Reported measurements

## N2H8GeF6 (P-3m1, powder, at 589 nm, in the basal plane)
Measured results
refractive index: 1.425

## Ga2O3 (R-3c, film, in the basal plane)
Measured results
refractive index: 1.96